Reported measurements

Measurements on PbC4N6 (Pnma, 293 K) yield a unit cell of a = 13.5 Å, b = 4 Å, c = 11.98 Å, 14.7 Å³ per atom.
Measurements on K2UO4 (I4/mmm, powder, 295 K) yield a unit cell of a = 4.33 Å, c = 13.19 Å.
Measurements on TmPS4 (I41/acd, 298 K) yield a unit cell of a = 10.6 Å, c = 18.88 Å.
Measurements on TaCo2Te2 (Pnma, orthorhombic layered, Pmcn setting, 300 K) yield a unit cell of c = 17.78 Å.
Measurements on GaH3NF3 (Aem2) yield a unit cell of a = 5.45 Å, b = 5.45 Å, c = 9.87 Å, 9.1 Å³ per atom.
By experiment, one obtains for ScGeAu (P63mc) a unit cell of a = 4.31 Å, c = 6.85 Å, 18.3 Å³ per atom.
By experiment, one obtains for Ba2GdNbO6 (I4/m, powder, 295 K) a unit cell of a = 6 Å, c = 8.52 Å.
Measurements on PbZrS3 (Pnma) yield a unit cell of a = 9.01 Å, b = 3.77 Å, c = 13.92 Å.
Measurements on La4Cu6Mo9O36 (R3c) yield a unit cell of a = 20.89 Å, c = 12.75 Å, 14.6 Å³ per atom.
By experiment, one obtains for TmCrO4 (I41/amd) a unit cell of a = 7.03 Å, c = 6.18 Å, 12.7 Å³ per atom.
By experiment, one obtains for V3AuN (Pm-3m) a unit cell of a = 3.96 Å.
Measurements on Ag0.67Al0.33 (P63/mmc) yield a unit cell of a = 2.88 Å, c = 4.62 Å.
Measurements on KEuPS4 (Pnma, 168 K) yield a unit cell of a = 16.78 Å, b = 6.61 Å, c = 6.51 Å, 25.8 Å³ per atom.
Measurements on KNdSe2 (R-3m, 300 K) yield a unit cell of c = 22.79 Å.
By experiment, one obtains for MnB12H10O24 (P21/c, 296 K) a unit cell of 9.2 Å³ per atom.
By experiment, one obtains for C7H9 (P21/c) a unit cell of 8.7 Å³ per atom.